Gap
- TaO₂F: 4.1 eV
- RbLaTa₂O₇: 3.88 eV
- SrBi₂Ta₂O₉: 4.0 eV
- LiTaO₃: 4.7 eV
- TaCuS₃: 1.24 eV
- TaON (P21/c): 2.4 eV
- BiTaO₄: 2.7 eV
- Hg₃TaF₆: 0 eV
- CaTa₄O₁₁: 4.4 eV
- YTaN₂O: 2.1 eV